Pr2TeO6 has a 3.7 eV band gap.

Tl2O3 is a semiconductor with a band gap of about 1.4 eV.

E_g(Li2Cd3(SeO3)4) = 4.88 eV.

Bi4B2O9 exhibits a band gap of around 3.02 eV.

SnB2O3F2 is an insulator with a band gap of about 5.1 eV.

Bi2O2(OH)(NO3) is a wide-gap material with a band gap of about 3.24 eV.

Ba2MgMoO6's band gap is approximately 2.7 eV.

Cu2PbO2 is characterized by a band gap of approximately 1.7 eV.

GdFeO3 has a wider band gap (2.21 eV) than BaIrO3 (0.15 eV).